The band gap in KBe₂BO₃F₂ amounts to around 8.43 eV.

K₃Ta₃B₂O₁₂ possesses a band gap of approximately 4.0 eV.

The band gap is 1.8 eV in Cs₃BAs₂, against 1.56 eV in B (β-rhombohedral).